The band gap is 0 eV for uranium monoantimonide, 0 eV for UNiGa, 0 eV for UCoSn, 0 eV for Pt2SnU2, 0.05 eV for UFe4P12 and 2.1 eV for urania.